Mo (Im-3m, surface, (100) face, bcc, 300 K): first interlayer spacing change relative to bulk, clean (1x1) | lab-measured | value -6 %
AlAs (F-43m): Decrease in volume of AlAs on transforming from zinc blende to the NiAs structure, at 7 GPa (positive means the volume shrinks), ±1 % | lab-measured | value 17 %
YVO4 (I41/amd, powder): Decrease of the a lattice constant as Sc replaces Y from x = 0 to x = 0.9 in Y0.98-xScxBi0.02VO4 (positive means contraction; about linear in x) | lab-measured | value 4.3 %
FePSe3 (R-3, powder): Abrupt decrease in the cell volume of FePSe3 at its first-order transition under about 8 GPa of pressure (positive means contraction) | lab-measured | value 10.6 %
Tl (P63/mmc, powder, 295 K): Relative volume change of Tl on going from hcp to fcc at the transition near 3.5 GPa and room temperature (negative: fcc is denser) | lab-measured | value -0.5 %
SrTi0.99Nb0.01O3 (Pm-3m, surface, (100) face, cubic perovskite): SrO termination, rumpling s of the top layer (O outward of Sr), percent of bulk lattice constant | lab-measured | value 4.3 %
Si (Fd-3m, 300 K): rise in thermal conductivity of enriched 28Si over natural Si at 300 K | lab-measured | value 10 %
Al2O3 (R-3c): change in the first interlayer spacing (outermost Al to O) of the Al-terminated (0001) surface, relative to the bulk spacing (negative is a contraction) | lab-measured | value -51 %
CrO2 (P42/mnm): Upper limit (a bound, not a value) on the fall in saturation moment on adding 2 mol% V, relative to undoped CrO2 | lab-measured | value 4 %
SiB3 (Imma, 100 K): Share of the Si1 site (the Si atoms on the short diagonal of the Si4 rhombi) occupied by Ge in β-Si0.806Ge0.194B3, where Ge replaces Si rather than B | lab-measured | value 15.44 %
Cu (Fm-3m): Linear size factor of In dissolved in fcc Cu: the relative difference between the effective atomic size of the In solute and that of the Cu host (positive means In is larger) | lab-measured | value 21.4 %
CdS (P63mc): Volume decrease of CdS on changing from wurtzite to rocksalt, under shock loading along the c axis (transition at 31.5 kbar); positive means the rocksalt phase is denser. Loading along a gave 18% | lab-measured | value 17 %
LuPO4 (I41/amd): Approximate reduction in unit-cell volume when zircon-type LuPO4 transforms to the scheelite type at 19 GPa (positive means the volume shrinks) | lab-measured | value 10 %
RbFe(MoO4)2 (P-3m1, powder): Approximate drop in volume per formula unit (positive means shrinkage) when applied pressure (all-round compression, not uniaxial stress) turns the trigonal crystal into the monoclinic C2/c phase at room temperature | lab-measured | value 2.6 %
Zr (P63/mmc, 1147 K): Decrease in the electrical resistivity of zirconium on transforming from hcp (alpha) to bcc (beta) at about 1147 K, as a percentage of the hcp value; positive means bcc has the lower resistivity | lab-measured | value 17 %
Ba2N (R-3m, powder, 295 K): Volume decrease (positive: volume shrinks) at the pressure-induced transition of Ba2N from R-3m to P-3m1 at 2 GPa and room temperature | lab-measured | value 1.6 %